Laboratory data

compound	unit cell (experimental)
ReSe4Cl6 (Pccn)	a = 10.572 Å, b = 10.915 Å, c = 10.15 Å, 26.62 Å³ per atom
CuGaO2 (R-3m, 3-layer polytype, powder)	a = 2.97 Å, c = 17.17 Å
CoTa1.6Nb0.4O6 (P42/mnm)	a = 4.737 Å, c = 9.168 Å
YAl2Si2 (P-3m1, powder)	a = 4.195 Å, c = 6.581 Å
GdAg (Pm-3m)	a = 3.66 Å, 24.51 Å³ per atom
Sr0.93La0.07TiO3 (Pm-3m)	a = 3.908 Å
GaAs (F-43m, zincblende)	a = 5.654 Å
SrAl4Ir2 (P4/ncc, 295 K)	c = 7.728 Å
Y2Mo4O15 (P21/c, monoclinic, 293 K)	a = 6.811 Å, b = 9.583 Å, c = 10.512 Å
CSe4Br2 (Pna21)	a = 21.169 Å, b = 4.176 Å, c = 8.496 Å, 26.82 Å³ per atom
Cu2C2N4H3SCl (C2/c, 296 K)	13.33 Å³ per atom
Cs2WO1.1Cl4.9 (Fm-3m)	a = 10.23 Å
KAg3Se2 (C2/m)	23.98 Å³ per atom
NaMnC3N3O (P21/c, 300 K)	16.67 Å³ per atom
LiPO3 (Pc)	11.49 Å³ per atom
Co3O4 (Fd-3m, powder)	a = 8.07 Å
ScRu (Pm-3m)	a = 3.203 Å
C6H5ClNO3 (P-1, 90 K)	9.96 Å³ per atom
NaLaGa4Se8 (Fddd, 296 K)	a = 12.722 Å, b = 21.163 Å, c = 21.198 Å, 25.48 Å³ per atom
LuFe1.4Ni0.6Si2 (I4/mmm)	a = 3.881 Å, c = 9.761 Å
SnS (Pnma, orthorhombic (GeS-type, Pnma), paper's setting)	c = 11.18 Å
Pd4Se (P-421c)	a = 5.23 Å, c = 5.646 Å
RbNiF3 (P63/mmc)	a = 5.843 Å, c = 14.31 Å, 14.10 Å³ per atom
Na2SnC4O8 (C2/c)	12.73 Å³ per atom
Yb2Be2SiO7 (P-421m, powder, 295 K)	a = 7.223 Å
H11AuC6S3Cl2 (P212121, 173 K)	a = 8.439 Å, b = 9.087 Å, c = 14.96 Å, 12.47 Å³ per atom
ZrC (Fm-3m, powder)	a = 4.702 Å
PbBi2Te4 (R-3m, powder)	a = 4.439 Å, c = 41.733 Å
PrPd2Ge2 (I4/mmm, powder, ThCr2Si2-type tetragonal)	a = 4.336 Å, c = 10.05 Å
Pb2S(O2F)2 (C2/c)	c = 8.667 Å
KY2CuS4 (Cmcm, 153 K)	a = 3.947 Å, b = 13.345 Å, c = 13.668 Å
Sm2SiO5 (P21/c)	a = 9.161 Å, b = 7.112 Å, c = 6.821 Å